The energy gap in CsEuCl₃ amounts to 2.91 eV.

CsPb2Cl3.57Br1.43 is characterized by an energy gap of 4.1 eV.

Cs₂Mo₁₂Se₁₄ is a metal (Eg = 0 eV).

For CsCu₅Se₃, the energy gap is 1.4 eV.

How wide is the energy gap in Cs₂Au₂Br₆? It's 1.6 eV.

CsInTe₂ is a semiconductor whose energy gap is about 2.16 eV.

With an energy gap of 1.7 eV, CsHfCuS₃ is a semiconductor.

Cs3Bi0.8Sb1.2Br9's energy gap is 2.45 eV.

Another example is CsPbBr1.8Cl1.2, with an energy gap of 2.53 eV.

CsSnBr2.01Cl0.99's energy gap is approximately 2.1 eV.